The conduction band of La3Ga5.5Nb0.5O14 lies about 3.95 eV above its valence band.

With an energy gap of 1.6 eV, LaRhO3 is a semiconductor.

The energy gap of LaNiAsO is 0 eV, as it is metallic.

Take the energy gap of La2MoO6 to be 3.65 eV.

Another example is LaFS0.25Se0.75, with an energy gap of approximately 2.28 eV.

LaH2 is a metallic conductor, and has no energy gap.

LaRhSi is metallic, so its energy gap is 0 eV.

La6Ni6P17 has no energy gap: it is a metal.

AgLaSiS4 (P21/c) exhibits an energy gap of 3.33 eV.

LaAl3Au is a metal, with no energy gap.